The band gap of sulfur (S) is about 2.6 eV.

The accepted value for the band gap of CoC2(SN)2 is around 3.2 eV.

The band gap of copper iron disulfide is 0.53 eV.

Consider calcium lanthanum sulfide (CaLa2S4), which has a band gap of around 2.7 eV.

Consider Rb2Hg6S7, which has a band gap of approximately 1.55 eV.

La4InSbS9's band gap is about 2.07 eV.

For Ba5In4Te4S7, the band gap is 2.13 eV.

ZnCaOS ($E_g$ = 3.7 eV) is a wide-gap material.

SrZnGeS4 has a wider band gap (3.63 eV) than Rb2Sn4S9 (2.56 eV).